Experimental results

Experiments find that Pt3Te4 (R-3m, trigonal layered mitrofanovite, hexagonal setting) has a unit cell of a = 3.99 Å, c = 35.4 Å. Experiment gives Cs7O (P-6m2) a unit cell of a = 16.244 Å, c = 9.145 Å, 87.07 Å³ per atom. Experiments find that PuGa2 (P6/mmm) has a unit cell of a = 4.248 Å, c = 4.12 Å. Experiment gives MgCo2O3 (Fm-3m) a unit cell of a = 4.249 Å. Experiments find that Li2PNO2 (Cmc21, powder) has a unit cell of a = 9.069 Å, b = 5.4 Å, c = 4.686 Å. Experiments find that BiCuSeO (P4/nmm, powder) has a unit cell of a = 3.927 Å, c = 8.926 Å. Experiment gives FeCoPO5 (Pnma) a unit cell of a = 7.255 Å, b = 6.447 Å, c = 7.457 Å, 10.90 Å³ per atom. Experiment gives CsNa3PbO4 (P-1, 293 K) a unit cell of 18.12 Å³ per atom. Experiment gives CaMoO4 (I41/a, powder, tetragonal scheelite) a unit cell of a = 5.228 Å, c = 11.438 Å. Experiments find that Sc3B2Rh5 (P4/mbm) has a unit cell of a = 9.419 Å, c = 3.085 Å, 13.68 Å³ per atom. Experiments find that SiO2 (Pbcn, powder) has a unit cell of a = 4.099 Å, b = 5.018 Å, c = 4.547 Å. Experiments find that Sc (Fm-3m) has a unit cell of a = 4.541 Å, 23.41 Å³ per atom. Experiments find that Tm2Si2O7 (C2/m, 293 K) has a unit cell of a = 6.821 Å, b = 8.906 Å, c = 4.694 Å. Experiment gives DyCoO3 (Pnma, powder, 0.25 K) a unit cell of a = 5.417 Å, b = 7.381 Å, c = 5.164 Å. Experiment gives NdNi2B2C (I4/mmm, powder) a unit cell of a = 3.678 Å. Experiment gives Zn0.9476Fe0.0524S (P63mc) a unit cell of a = 3.823 Å, c = 6.273 Å. Experiment gives C4H4ON3F (P21/c, 150 K) a unit cell of 9.46 Å³ per atom. Experiments find that SnPbO3 (Fd-3m) has a unit cell of a = 10.719 Å, 15.39 Å³ per atom. Experiments find that VFeH2O5 (P-1) has a unit cell of 10.54 Å³ per atom. Experiments find that Mn2CoGe (F-43m, polycrystal) has a unit cell of a = 5.8 Å. Experiment gives Cs20Si3Sn8O12 (Cc) a unit cell of 32.60 Å³ per atom. Experiments find that AgC6O5N3H6 (P-1, 173 K) has a unit cell of 9.90 Å³ per atom. Experiment gives Cr2ReO6 (P42/mnm) a unit cell of a = 4.542 Å, c = 8.917 Å, 10.22 Å³ per atom. Experiments find that C8IF4 (P21/c, 123 K) has a unit cell of 15.33 Å³ per atom. Experiments find that Ta (P-421m, beta-Ta, tetragonal sigma-phase type, 293 K) has a unit cell of a = 10.201 Å, c = 5.308 Å. Experiment gives MgSiP2 (I-42d) a unit cell of a = 5.72 Å, c = 10.11 Å. Experiment gives C3Cl2O (P21/c, 123 K) a unit cell of 16.71 Å³ per atom. Experiments find that La4MnCu6S10 (P-1) has a unit cell of 19.36 Å³ per atom. Experiments find that BaNd2Ti3O10 (P21/m) has a unit cell of 12.99 Å³ per atom. Experiment gives Ba0.85Cs0.15Fe2Se3 (Cmcm, 300 K) a unit cell of a = 9.203 Å, b = 11.795 Å, c = 5.524 Å. Experiments find that Nd5Co21B4 (P6/mmm) has a unit cell of a = 5.099 Å, c = 17.652 Å, 13.25 Å³ per atom. Experiment gives C7H4ClFO2 (P-1, 100 K) a unit cell of 11.02 Å³ per atom.